KFeS2O8 (C2/m) was studied experimentally, and its unit cell equals 13.74 Å³ per atom.